| Compound | E_g (eV) |
|---|---|
| Fe2TiO4 | 2.12 |
| TiS3 | 1.07 |
| Bi2Ti2O7 | 3.0 |
| Ti0.25Zr0.75 | 0 |